Table 6. Band gap of some solids
Material	Eg (eV)
GaHf₂	0
UGa₂	0
Gd₃Ga₃Al₂O₁₂	5.96
Mn₃Ga	0
copper thiogallate (CuGaS₂)	2.43
gallium(III) phosphide (GaP)	2.26
gallium monotelluride (GaTe)	1.66
TlGaSnSe₄	1.95
Ga₄Pb₄GeS₁₂	2.35
gadolinium sesquichloride (Gd₂Cl₃)	0.85